The accepted value for the bandgap of CeSbSe2O is about 0.6 eV.

Going from Pb2V2Se2O11 to magnesium dititanate (MgTi2O5), the bandgap rises from 2.39 eV to 3.6 eV.

$E_g$(calcium niobium oxynitride) = 2.0 eV.